| Compound | Gap (eV) |
|---|---|
| KCeSe4 | 1.59 |
| Ce3PdIn11 | 0 |
| CeNi9Si4 | 0 |
| CePt2Sn2 | 0 |
| CeRh2As2 | 0 |
| CeCoGe2 | 0 |